UPt is a metallic conductor, and has no band gap.

URhSi is a metal (Eg = 0 eV).

Ni₂SnU₂ is a metal (Eg = 0 eV).

U₆Ni is a metal, with no band gap.